By experiment, one obtains for Co2MnAl (Fm-3m, at 4.2 K, by magnetometry, on a polycrystal) a net moment of 4.01 μB per formula unit.
By experiment, one obtains for SmN (Fm-3m, roughly, with spin and orbital parts nearly cancelling) a net moment of 0.035 μB per formula unit.
By experiment, one obtains for MnGePd (P-62m, at 6 K) a net moment of 3.5 μB per formula unit.
By experiment, one obtains for CeAgSb2 (P4/nmm, roughly, in a field along c, at 2 K, by SQUID magnetometry, on a single crystal) a net moment of 0.4 μB per formula unit.
By experiment, one obtains for ZrMnP (Pnma, at 50 K, by magnetometry, on a single crystal) a net moment of 1.9 μB per formula unit.
By experiment, one obtains for Li2MgMn3O8 (P4332, roughly, at 1.8 K, by magnetisation measurements, on a polycrystal) a net moment of 9 μB per formula unit.
Measurements on Fe3Sn2 (R-3m, roughly, at 5 K) yield a net moment of 5.91 μB per formula unit.
Measurements on FePd3 (Pm-3m, reduced to 0 K, by magnetic induction measurements) yield a net moment of 4.4 μB per formula unit.
By experiment, one obtains for Mn5Ge3 (P63/mcm, on a bulk sample) a net moment of 13 μB per formula unit.
By experiment, one obtains for PrRu2Si2 (I4/mmm, by magnetisation measurements, on a single crystal) a net moment of 2.7 μB per formula unit.
Measurements on Y3Fe5O12 (Ia-3d, roughly, at 5.5 K, by vibrating-sample magnetometry, on a single crystal) yield a net moment of 5 μB per formula unit.
Measurements on Ho(HO)3 (P63/m, along c, by magnetisation measurements, on a single crystal) yield a net moment of 7.6 μB per formula unit.
By experiment, one obtains for YFe2 (Fd-3m, at 4.2 K) a net moment of 2.9 μB per formula unit.
Measurements on Mn2VGa (Fm-3m, at 5 K, on a polycrystal) yield a net moment of 1.88 μB per formula unit.
Measurements on TiCo2Ge (Fm-3m, roughly, at 2 K, by SQUID magnetometry, on a polycrystal) yield a net moment of 1.99 μB per formula unit.
By experiment, one obtains for LaMnSi2 (Cmcm, extrapolated to infinite field, at 4.2 K, by magnetic measurements, on a polycrystal) a net moment of 1.8 μB per formula unit.
By experiment, one obtains for UCu2Si2 (I4/mmm, at 2 K, by magnetisation measurements, on a single crystal) a net moment of 1.75 μB per formula unit.
By experiment, one obtains for MnBi (P63/mmc, at 5 K, by magnetometry, on a single crystal) a net moment of 4.1 μB per formula unit.
Measurements on YCo3 (R-3m, by vibrating-sample magnetometry, on a powder) yield a net moment of 1.8 μB per formula unit.
By experiment, one obtains for Gd3NiSi2 (Pnma, by magnetisation measurements, on an annealed sample) a net moment of 21.57 μB per formula unit.
Measurements on MnNb4S8 (P63/mmc, at 2 K, by magnetometry, on a single crystal) yield a net moment of 4.2 μB per formula unit.